BaGa₂Sb₂ is a narrow-gap material with a bandgap of about 0.35 eV.

Another example is BaTiO₃, with a bandgap of about 3.22 eV.

Ba₂GdInSe₅ (Eg = 2.24 eV) is a semiconductor.

Ba₅In₄Bi₅ is a metal (Eg = 0 eV).